Sb₅O₇I is a wide-gap material with a band gap of approximately 3.3 eV. The conduction band of BiOBr0.125I0.875 lies approximately 1.75 eV above its valence band. The band gap in TlPb₂Br₃I₂ amounts to 2.53 eV. Rubidium iodide is an insulator whose band gap is around 6.1 eV.